Ti2Te2P is metallic, so its band gap is 0 eV. The accepted value for the band gap of InTe is 0.22 eV. Zn0.88Mn0.12Te has a band gap of about 2.32 eV. The valence and conduction bands of Hg3Te2I2 are separated by 1.93 eV.